Some typical values of the band-gap energy are 2.08 eV for AgAsS₂, 2.5 eV for GaS, 1.06 eV for CuSbPbS1.5Se1.5, 1.55 eV for Cu₂PbGeS₄, 0 eV for TaSSe, 4.13 eV for Li₄GeS₄, 1.0 eV for VS₄, 2.4 eV for LiLa₃SnS₇, 1.38 eV for In₂FeS₄ and 3.06 eV for CsCdAuS₂.